Gap
- La₅As₂S₉Cl₃: 2.87 eV
- CsHfCuS₃: 1.7 eV